Table 9. Band gap of some solids
Material	$E_g$ (eV)
Gd4Sb3	0
Gd2CCl2	0.39
Gd2O3	5.3
Gd	0
Ca2GdSbO6	4.7
GdFeO3	2.21